The conduction band of CH6BF4N3 lies about 6.42 eV above its valence band.

CaMg2AlN3 is characterized by a band gap of 3.54 eV.

For Y2Ta2O5N2, E_g = 2.2 eV.

Zn0.07Ga0.93N0.93O0.07 possesses a band gap of approximately 2.89 eV.

It takes approximately 1.98 eV to lift an electron across the band gap of lithium zinc nitride.

Take the band gap of Mg0.375Mn0.625GeN2 to be 2.7 eV.

La3Ni2B2N3 is a metal (E_g = 0 eV).

Trihafnium tetranitride (Hf3N4) is a semiconductor with a band gap of 1.8 eV.

What is the band gap of thorium nitride fluoride (ThNF)? It is about 3.0 eV.

CASN (CaAlSiN3) is known to have a band gap of approximately 4.91 eV.